CuIn0.88Ga0.12Se2 is a semiconductor. Its band gap is 1.02 eV.

BaGa4Se7 is characterized by a band gap of 2.64 eV.